Consider CuSe2Cl, which has a band gap of 1.45 eV. Bi1.5Sb0.5Te1.7Se1.3 (Eg = 0.24 eV) is a narrow-gap material. The band gap of Pb0.83Sn0.17Se is 0.11 eV. How wide is the band gap in Cd4GeSe6? It's approximately 1.77 eV. Eg(Fe0.17ZrSe2) = 0.43 eV. Li0.5Ag0.5GaSe2 possesses a band gap of 2.2 eV. Consider SnS1.25Se0.75, which has a band gap of 1.71 eV. HfS1.66Se0.34 is a semiconductor whose band gap is about 1.73 eV. The accepted value for the band gap of RhSe2 is 0.6 eV. Another example is GeS0.63Se0.37, with a band gap of around 1.42 eV.